Li0.1Zn0.9Ge1.1Ga0.9N3 possesses a forbidden gap of about 3.1 eV.

MoN has no forbidden gap: it is a metal.

Nb₃Al₂N is metallic, so its forbidden gap is 0 eV.

For SrNbO₂N, the forbidden gap is approximately 1.8 eV.

For Ca₅Sb₂(NH)₂, the forbidden gap is approximately 1.88 eV.

The conduction band of CaSnN₂ lies around 2.3 eV above its valence band.